Table 2. Forbidden gap of some solids
Material	$E_g$ (eV)
Zr5Ge3	0
La2NiGe3	0
BaGe2	1.0
Cu7GeSe5I	1.37